Band gap
- KEuSiS4: 1.72 eV
- EuAu5: 0 eV